compound	unit cell (measured)
K2Mo3O10 (C2/c)	16.02 Å³ per atom
H3C2N (Cmc21, 206 K)	a = 6.187 Å, b = 5.282 Å, c = 7.887 Å, 10.74 Å³ per atom
Gd0.2Ce0.8Ni3 (P63/mmc)	a = 4.986 Å, c = 16.551 Å
BaCuP (P63/mmc)	c = 9.006 Å
Fe0.3908Pt0.6092 (Pm-3m)	a = 3.846 Å
Sn0.736In0.2Pd3.068 (Pm-3m)	a = 3.986 Å
BaSnS2 (P21/c)	28.57 Å³ per atom
EuSnF7 (P21, 293 K)	15.08 Å³ per atom
Na2ZnSi2O6 (C2/c, 293 K)	12.91 Å³ per atom
Tl2SnCl6 (Fm-3m)	a = 9.97 Å, 27.53 Å³ per atom
GdFe4Cu3O12 (Im-3, 100 K)	a = 7.371 Å, 10.01 Å³ per atom
C2HF (P-1, 293 K)	11.21 Å³ per atom
Co2.4Mn0.6O4 (Fd-3m, cubic spinel)	a = 8.181 Å
Sr3Fe2Cl2O5 (I4/mmm, powder)	a = 3.947 Å, c = 23.799 Å
CuH5C6Se (P42/n)	a = 17.124 Å, c = 4.186 Å, 11.80 Å³ per atom
Cu0.07Zn0.93Cr2Se4 (Fd-3m, 295 K)	a = 10.486 Å